SbI₃(S₈)₃
Forbidden gap: 2.52 eV

Rb₇Sb₃Cl₁₆
Forbidden gap: 3.27 eV